ZrRuP has a band gap of 0 eV. It is a metal.

Going from Zr3N4 (I-43d) to BaZr0.999Bi0.001O3, the band gap rises from 1.6 eV to 4.9 eV.

Ge2Zr has a band gap of 0 eV. It is a metal.